Measured properties

## Cs2TiBr6 (Fm-3m, diffuse reflectance)
Experimental results
optical gap: 1.76 eV

## CdO (Fm-3m, film, optical transmission)
Experimental results
optical gap: 2.48 eV

## Cd0.5Ca0.5O (Fm-3m)
Experimental results
optical gap: 2.83 eV

## Cd0.985In0.015S (P63mc, film, optical transmittance)
Experimental results
optical gap: 2.6 eV

## WS0.4Se1.6 (P63/mmc, 1 layer, micro-photoluminescence peak)
Experimental results
optical gap: 1.7 eV

## Tl4PbI6 (Pbam, at room temperature, from the optical absorption edge, on a crystal)
Experimental results
optical gap: 2.35 eV

## BaHgGeSe4 (Ama2, at an unstated temperature)
Experimental results
optical gap: 2.49 eV

## BiTeBr (P3m1, infrared transmission onset, 5 K)
Experimental results
optical gap: 0.62 eV

## Li2EuGeS4 (I-42m, reported as an indirect gap, at an unstated temperature)
Experimental results
optical gap: 2.54 eV

## WSe2 (P63/mmc, monolayer, hexagonal monolayer, photoluminescence, 5 K)
Experimental results
optical gap: 1.73 eV

## K3Y0.99Ce0.01P2O8 (P21/m, host exciton peak in synchrotron VUV luminescence excitation, 11 K)
Experimental results
optical gap: 7.9 eV

## BaAg2GeS4 (I-42m, at room temperature, by diffuse reflectance, on a polycrystalline sample)
Experimental results
optical gap: 2.02 eV

## Mo0.26W0.74S1.44Se0.56 (P63/mmc, 1 layer, room-temperature photoluminescence peak)
Experimental results
optical gap: 1.8 eV

## Ba2CoWO6 (Fm-3m, powder, surface photovoltage at room temperature)
Experimental results
optical gap: 2.32 eV

## CuAlBr4 (P-42c, powder, diffuse reflectance onset)
Experimental results
optical gap: 4.39 eV

## BaBrI (Pnma, exciton peak in VUV luminescence excitation spectrum)
Experimental results
optical gap: 5.35 eV

## Cd0.971Al0.029O (Fm-3m, film, optical transmission)
Experimental results
optical gap: 2.68 eV

## Li2W2O7 (P-1, powder, absorption onset in UV-Vis diffuse reflectance)
Experimental results
optical gap: 4.03 eV

## RbHgSbSe3 (P21/c, roughly, at an unstated temperature, by diffuse reflectance)
Experimental results
optical gap: 1.7 eV

## Sb2O3 (Fd-3m, roughly, for indirect transitions, at an unstated temperature, by optical measurements)
Experimental results
optical gap: 4.0 eV

## CrBr3 (R-3, optical absorption, 4.2 K)
Experimental results
optical gap: 1.68 eV

## BaLa2ZnO5 (I4/mcm, roughly, from a Tauc plot for an indirect gap, at an unstated temperature, by diffuse reflectance, on a powder)
Experimental results
optical gap: 4.7 eV

## TbCrO3 (Pnma, from a Tauc plot for a direct gap, at an unstated temperature, by diffuse reflectance, on a powder)
Experimental results
optical gap: 3.27 eV

## ZnSe (F-43m, nanostructure, 0.91 nm, (110) face, Photocurrent (IPCE) onset)
Experimental results
optical gap: 3.5 eV